titanium(III) oxide chloride
Energy gap: 1.8 eV

CsSnCl1.5Br1.5
Energy gap: 2.26 eV